For Eu(MgBi)2, $E_g$ = 0.3 eV.

Mg0.457Mn0.543SiN2's gap is 3.6 eV.

The gap of TlMg is 0 eV, as it is metallic.

The accepted value for the gap of LiMgP0.83V0.17O4 is around 3.9 eV.

MgAlB4 has no gap: it is a metal.

For strontium magnesium tungstate (Sr2MgWO6), $E_g$ = 3.6 eV.

The gap of magnesium difluoride (MgF2) is 12.2 eV.

Another example is Cd0.45Mg0.55Se, with a gap of approximately 2.82 eV.

CaMg1.42Zn0.58N2 is known to have a gap of approximately 2.8 eV.

The gap of magnesium arsenide is approximately 2.6 eV.